Experimental results

formula, source, unit cell
NiS2 (Pa-3), experimental, a = 5.687 Å
"C10H8IN3NiO (C2/m, 100 K)", experimental, 12.31 Å³ per atom
"Cu3H9C4N7 (P21/c, 150 K)", experimental, 11.95 Å³ per atom
Sr0.1Ca0.9RuO3 (Pnma), experimental, "a = 5.528 Å, b = 7.687 Å, c = 5.388 Å"
BaEr2NiO5 (Immm), experimental, "a = 3.746 Å, b = 5.729 Å, c = 11.274 Å, 13.44 Å³ per atom"
"AgHPbC2SN2O (Pnma, 293 K)", experimental, "a = 21.827 Å, b = 3.986 Å, c = 7.163 Å, 17.31 Å³ per atom"
"C3H4FO (P-1, 291 K)", experimental, 9.14 Å³ per atom
"Co0.3Ni0.7Zr2 (I4/mcm, 303 K)", experimental, "a = 6.469 Å, c = 5.288 Å"